Cs2Sb2Sn3S10 has a 2.34 eV forbidden gap.

What is the forbidden gap of Cu0.68Ga0.64Ge0.35S2? It is approximately 2.3 eV.

Take the forbidden gap of SrY2S4 to be about 3.1 eV.

Eg(MgY2S4) = 2.38 eV.

The accepted value for the forbidden gap of Er2S3 is around 2.58 eV.

What is the forbidden gap of RbZnAgS2? It is around 2.05 eV.